Laboratory data

[measured] SiPd (Pnma): unit cell = a = 5.6 Å, b = 3.38 Å, c = 6.13 Å, 14.5 Å³ per atom
[measured] C2H10N2OS3W (P21/c, 293 K): unit cell = b = 10.79 Å
[measured] CdH4C4O6 (P21/c, 291 K): unit cell = 10.1 Å³ per atom
[measured] PrTiFe11 (I4/mmm): unit cell = c = 4.79 Å
[measured] C28H16N2 (C2/c, 190 K): unit cell = a = 11.05 Å, b = 23.96 Å, c = 7.26 Å
[measured] Mn3V2O8 (Cmce): unit cell = a = 6.26 Å, b = 11.73 Å, c = 8.49 Å, 12.0 Å³ per atom
[measured] C3H2O2N (P21/c, 90 K): unit cell = 10.4 Å³ per atom
[measured] RhPb2F7 (P21/c): unit cell = 14.6 Å³ per atom
[measured] H10C3N2O3 (P21/c, 293 K): unit cell = 7.9 Å³ per atom
[measured] LaNb2FeClO7 (P4/mmm, powder): unit cell = a = 3.88 Å, c = 11.86 Å
[measured] C10H16I4N2PbS2 (Cmce, orthorhombic Ruddlesden-Popper, low-temperature phase, 100 K): unit cell = a = 29.04 Å, b = 8.67 Å, c = 8.68 Å
[measured] C2H3Br (P21/c, 143 K): unit cell = 12.2 Å³ per atom
[measured] Ba2NdBiO6 (C2/m, powder): unit cell = b = 6.14 Å
[measured] Ag5BiO4 (P21/c): unit cell = 16.4 Å³ per atom
[measured] SnS (Pnma): unit cell = a = 11.2 Å, b = 3.99 Å, c = 4.33 Å, 24.2 Å³ per atom
[measured] NiIr2S4 (Fd-3m, powder, 295 K): unit cell = a = 9.75 Å
[measured] C11H7AuIN (P-1, 296 K): unit cell = a = 4.74 Å, b = 9.8 Å, c = 12.38 Å
[measured] Mg3TeP2Pb3O14 (P321, 296 K): unit cell = a = 8.41 Å, c = 5.22 Å, 13.9 Å³ per atom
[measured] LaF3 (P63cm): unit cell = a = 7.16 Å, c = 7.36 Å, 13.6 Å³ per atom
[measured] C11H2F4O (P-1, 296 K): unit cell = 11.1 Å³ per atom
[measured] Sc2S3O12 (R-3c): unit cell = a = 8.71 Å, c = 22.47 Å, 14.5 Å³ per atom
[measured] DyHSe (P-6m2): unit cell = c = 3.89 Å
[measured] CdGeO3 (C2/c): unit cell = 13.4 Å³ per atom
[measured] TlErP2Se6 (P21, powder, 293 K): unit cell = b = 7.49 Å